For Eu₂Ga₃Ir, the band gap is zero. What is the band gap of Eu? It has none, as it is a metal. Eu₄O₄Se₃ has a band gap of 1.26 eV. Eu₃S₄ is characterized by a band gap of about 1.7 eV. Consider EuGa₂Te₄, which has a band gap of around 1.1 eV. Eu₂SiO₄ is a semiconductor whose band gap is approximately 2.5 eV. What is the band gap of EuNi₂P₄? It has none, as it is a metal. EuCo₂Si₂ has no band gap: it is a metal. The band gap of Eu₃InP₃ is around 0.5 eV. Ca0.999Eu0.001MgSi2O6 has a 7.9 eV band gap.